{"formula": "NbAs (I41md, body-centred tetragonal, non-centrosymmetric (C4v), 300 K)", "source": "experimental", "highest zone-centre phonon [cm⁻¹]": 275}
{"formula": "Li2S (Fm-3m, powder)", "source": "experimental", "highest zone-centre phonon [cm⁻¹]": 373}